potassium vanadium antimonide
Forbidden gap: 0 eV

ErV2BiO8
Forbidden gap: 2.63 eV

sodium vanadium trioxide (NaVO3)
Forbidden gap: 3.1 eV

Rb2LiVO4
Forbidden gap: 3.8 eV

V2GeN
Forbidden gap: 0 eV

chromium orthovanadate (CrVO4)
Forbidden gap: 2.6 eV